Take the gap of BaTeO3 (P21/m) to be 3.7 eV. For MnO, the gap is around 3.6 eV. The accepted value for the gap of SrAl2O4 is approximately 6.5 eV. The accepted value for the gap of CuRhO2 is 1.9 eV. Nb3O7F is a wide-gap material. Its gap is approximately 3.39 eV. For Be3Al2Si6O18, E_g = 8.9 eV. BiCuSO is a semiconductor whose gap is 1.07 eV. Take the gap of AgLu(MoO4)2 to be 3.08 eV. It takes 2.0 eV to lift an electron across the gap of Cs2O. The accepted value for the gap of Ba2TbBiO6 is around 0.92 eV.